Reported measurements

GdZnSi (P6/mmm) | measured | unit cell a = 4.163 Å, c = 4 Å
Na2CoP2H2O6 (Pnma) | measured | unit cell a = 12.091 Å, b = 5.4 Å, c = 9.115 Å, 11.44 Å³ per atom
ZrN0.92 (Fm-3m) | measured | unit cell a = 4.575 Å
Li2W2O7 (P-1) | measured | unit cell a = 5.056 Å, b = 7.05 Å, c = 8.29 Å
Li2WO4 (R-3) | measured | unit cell a = 14.361 Å, c = 9.602 Å, 13.61 Å³ per atom
Ce2Te5 (Cmcm, layered orthorhombic, 300 K) | measured | unit cell a = 4.42 Å, b = 44.17 Å
Cu3As (I-43d) | measured | unit cell a = 9.619 Å, 13.91 Å³ per atom
CsEr6CI12 (R-3) | measured | unit cell a = 11.12 Å, c = 20.638 Å, 36.84 Å³ per atom
Co2MnSn0.5Sb0.5 (Fm-3m) | measured | unit cell a = 5.981 Å
LuH9C5N2O8 (C2, 293 K) | measured | unit cell 9.54 Å³ per atom
K4V5CuClO15 (P4) | measured | unit cell a = 8.869 Å, c = 5.42 Å, 16.40 Å³ per atom
PbIF (P4/nmm) | measured | unit cell a = 4.23 Å, c = 8.77 Å
Pr3GaN0.924O0.14 (Pm-3m) | measured | unit cell a = 4.942 Å
LiFe(SO4)2 (P21/c, powder, 50 K) | measured | unit cell a = 4.797 Å, b = 8.382 Å, c = 7.896 Å
ZrNiSn (F-43m, powder) | measured | unit cell a = 6.109 Å
Au5Cd8 (I-43m) | measured | unit cell a = 10.03 Å